Laboratory data

CaCrO3 (Pnma, powder) by measurement -> unit cell b = 7.494 Å
TlFeC3NO4 (P213) by measurement -> unit cell a = 8.853 Å, 17.35 Å³ per atom
Nd3BrO4 (Cmcm, powder) by measurement -> unit cell a = 4.179 Å, b = 12.223 Å, c = 12.079 Å
C8H9BrN2O3 (P-1, 298 K) by measurement -> unit cell 10.96 Å³ per atom
GaPH15C6Cl3 (P21/c, 143 K) by measurement -> unit cell 11.99 Å³ per atom
NiCO3 (R-3c) by measurement -> unit cell a = 4.598 Å, c = 14.723 Å, 8.98 Å³ per atom
ZnHg(SCN)4 (I-4) by measurement -> unit cell a = 11.032 Å, c = 4.429 Å
AgH6C3SN2 (P-1, 293 K) by measurement -> unit cell 11.31 Å³ per atom
KScBP2HO9 (P-1, 295 K) by measurement -> unit cell 11.97 Å³ per atom
Ba2V4Te3O18 (C2/c, 293 K) by measurement -> unit cell 15.09 Å³ per atom
LiIn2Ir (Fm-3m) by measurement -> unit cell a = 6.464 Å, 16.88 Å³ per atom
V2CoP2H8O14 (I4/m, 293 K) by measurement -> unit cell a = 6.257 Å, c = 13.4 Å, 9.71 Å³ per atom
LiFeP2O7 (P21) by measurement -> unit cell 11.51 Å³ per atom
LiP3H12N2O11 (P21/c) by measurement -> unit cell 9.79 Å³ per atom
CeTmO3 (Pnma, powder) by measurement -> unit cell a = 6.035 Å
Ti3SiC2 (P63/mmc, powder) by measurement -> unit cell a = 3.066 Å
Na7CeW10ClO65 (Imm2) by measurement -> unit cell a = 11.504 Å, b = 15.245 Å, c = 17.647 Å, 18.42 Å³ per atom
BaCo2(PO4)2 (R-3, 298 K) by measurement -> unit cell a = 4.855 Å, c = 23.216 Å
Ba0.8Sr0.2MoO4 (I41/a) by measurement -> unit cell c = 12.6 Å
TiPbO3 (P4mm, 298 K) by measurement -> unit cell a = 3.899 Å, c = 4.15 Å, 12.62 Å³ per atom
KRhF6 (R-3, 158 K) by measurement -> unit cell a = 7.406 Å, c = 7.271 Å
BiClO (P4/nmm) by measurement -> unit cell a = 3.887 Å, c = 7.354 Å, 18.52 Å³ per atom
KAs4O6Cl (P6/mmm) by measurement -> unit cell a = 5.252 Å, c = 8.88 Å
C10H8Br2N2Pd (C2/c, 150 K) by measurement -> unit cell 11.84 Å³ per atom
C32H21N3O2 (P-1, 100 K) by measurement -> unit cell 9.66 Å³ per atom
C6H10ON2Cl2 (P-1, 190 K) by measurement -> unit cell 10.05 Å³ per atom
C2H6PONSCl2 (P-1, 143 K) by measurement -> unit cell 13.27 Å³ per atom
ThNi2 (P6/mmm) by measurement -> unit cell a = 3.965 Å, c = 3.856 Å, 17.50 Å³ per atom
Co0.667Ni2.333Sn2S2 (R-3m) by measurement -> unit cell a = 5.439 Å, c = 13.202 Å
C14H4Br10 (P-1, 273 K) by measurement -> unit cell a = 7.864 Å, b = 7.97 Å, c = 9.116 Å
C4S2BrN2Cl (Pnma, 100 K) by measurement -> unit cell a = 8.123 Å, b = 6.732 Å, c = 13.599 Å, 18.59 Å³ per atom
UCo2 (Fd-3m) by measurement -> unit cell a = 6.978 Å, 14.16 Å³ per atom